Reported measurements

| formula | value [1e-8 Ohm m], measured |
|---|---|
| K (Im-3m, polycrystal, 273 K): Resistivity of solid K at 273 K under a hydrostatic pressure of 1.176 GPa (uniform compression, not biaxial strain), down from 6.453e-8 Ohm m at zero pressure | 1.633 |
| K (Im-3m, polycrystal, 273 K): Resistivity of solid K at 273 K under a hydrostatic pressure of 0.098 GPa (uniform compression, not biaxial strain), down from 6.453e-8 Ohm m at zero pressure | 5.392 |